Table 2. Bandgap of some solids
Material	Eg (eV)
AgGaSnSe4	1.7
AgAl0.2Ga0.8O2	2.31
Ga0.25Al0.75As	2.0
GaInP2	1.9